Ce3PdIn11 is a metal, with no band gap.

Ce2TeO2 is known to have a band gap of 2.1 eV.

For CeGa2, the band gap is zero.

CeAu2Si2 is a metal (E_g = 0 eV).

The conduction band of CeSbSe2O lies 0.6 eV above its valence band.

Another example is Cs2NaLa0.995Ce0.005Br6, with a band gap of 5.95 eV.

What is the band gap of CeORuP? It has none, as it is a metal.

CeAuAl3 is metallic, so its band gap is 0 eV.

K2Ce(PO4)2 is known to have a band gap of about 2.46 eV.

CePt is a metal, with no band gap.